What is the band gap of AlFe? It has none, as it is a metal. The conduction band of Bi2Fe4O9 lies approximately 2.1 eV above its valence band. FePd3 is a metal ($E_g$ = 0 eV). Another example is Sr2FeGe2S6O, with a band gap of around 2.24 eV. FeGe has a band gap of 0 eV. It is a metal. PrFe4As12 is a metal ($E_g$ = 0 eV). Fe is a metal ($E_g$ = 0 eV). Ca3Fe2Cl2O5 is a semiconductor with a band gap of 2.08 eV. FeSn has a band gap of 0 eV. It is a metal. KFe2As2 is a metal ($E_g$ = 0 eV).